Energy gap
- Ba₂CoO₂Ag₂Se₂: 1.49 eV
- Sr₂FeGe₂S₆O: 2.24 eV